Laboratory data

| composition | unit cell, lab-measured |
|---|---|
| DyHSe (P-6m2) | c = 3.887 Å |
| CuH4Cl2O2 (Pmna, 100 K) | a = 8.055 Å, b = 3.729 Å, c = 7.367 Å, 12.30 Å³ per atom |
| EuPS3 (P21/c) | 23.32 Å³ per atom |
| CaLi2Si (Pmmn) | a = 4.624 Å, b = 5.75 Å |
| CuCo2S4 (Fd-3m, powder, normal cubic spinel) | a = 9.475 Å |
| CaC6 (R-3m, polycrystal) | a = 4.324 Å |
| C5H4NO2 (C2/c, 120 K) | 9.49 Å³ per atom |
| FeV2S4 (C2/m, powder, 1.9 K) | c = 5.83 Å |
| KSmPdO3 (C2/m, 294 K) | a = 13.101 Å, b = 3.928 Å, c = 7.34 Å |
| FePSe3 (R-3) | a = 6.27 Å |
| KMnSb (P4/nmm, powder, 295 K) | a = 4.648 Å |
| LiNbO3 (R3c, powder) | a = 5.152 Å, c = 13.834 Å |
| Ti0.952Ni0.048O2 (C2/m, doped, monoclinic TiO2(B)) | a = 12.269 Å, b = 3.795 Å, c = 6.601 Å |
| BaCSNCl (P21/m) | 23.32 Å³ per atom |
| ErMnO3 (Pnma, powder, 3.6 K) | c = 5.227 Å |
| ThCo (Cmcm) | a = 3.74 Å, b = 10.88 Å, c = 4.16 Å |
| CeWBrO4 (Pc, 296 K) | 16.59 Å³ per atom |
| CaIrSi3 (I4mm, powder, 298 K) | a = 4.196 Å |
| EuZnSbF (P4/nmm, powder) | a = 4.285 Å, c = 9.424 Å |
| BaLiBO3 (P21/c) | a = 6.461 Å, b = 7.107 Å, c = 7.403 Å |
| GdCuSeO (P4/nmm) | c = 8.743 Å |
| FeP (Pnma, powder, orthorhombic MnP-type, Pnma setting) | a = 5.203 Å, b = 3.108 Å, c = 5.802 Å |
| Y4TiSi2O9F6 (Cmcm) | a = 14.949 Å, b = 10.626 Å, c = 7.043 Å, 12.71 Å³ per atom |
| PbVO3 (P4mm) | a = 3.798 Å, c = 4.662 Å |
| SrPd2Bi2 (P21/m) | b = 4.778 Å |
| Li3.3SnS3.3Cl0.7 (P63mc, powder, defect stuffed wurtzite, hexagonal) | a = 3.972 Å, c = 6.352 Å |
| Mn3Cu0.5Ni0.5N0.93 (Pm-3m, 295 K) | a = 3.901 Å |
| DyNi4As2 (P42/mnm) | c = 3.76 Å |
| DyTiGe (P4/nmm) | a = 4.034 Å, c = 7.606 Å, 20.63 Å³ per atom |
| C6H3F2 (P-1, 150 K) | 11.05 Å³ per atom |
| Na4I2O (I4/mmm) | a = 4.677 Å, c = 16.02 Å, 25.03 Å³ per atom |
| ZnPtF6 (R-3) | a = 4.98 Å, c = 13.82 Å |